It takes about 2.26 eV to lift an electron across the band gap of Pb3.0SBr1.2I2.8.

It takes about 1.08 eV to lift an electron across the band gap of SnS.

PdPS is known to have a band gap of around 1.4 eV.

KSb5S8 is a semiconductor. Its band gap is about 1.82 eV.